For Sr2CoGe2S6O, the band gap is approximately 2.77 eV. Another example is Cs2ZnGe3S8, with a band gap of 3.32 eV.